Ag2HgSnS4 (E_g = 1.38 eV) is a semiconductor. Another example is Cu2HgSnS4, with a band gap of approximately 0.9 eV. The accepted value for the band gap of SnS0.83Se1.17 is around 1.53 eV. Cs2SnGeBr6 has a wider band gap (1.9 eV) than SnSe0.8Te0.2 (0.6 eV). What is the band gap of Ti(SnO2)2? It is about 1.5 eV.